Measured properties

composition, source, value [% of the shift in GaAs]
"GaAs (F-43m): Fall of the absorption edge on warming from 25 to 297 K in GaAs1-xNx with x above about 0.01 (up to about 0.04), as a percentage of the fall in pure GaAs (below 100 means that N weakens the temperature dependence)", experimental, 60